The band gap of ZnCe₆Si₂S₁₄ (1.8 eV) is narrower than that of CsZnErTe₃ (2.12 eV).

Another example is Li₂ZnGeS₄, with a band gap of 4.07 eV.

For PrZnAsO, the band gap is approximately 1.9 eV.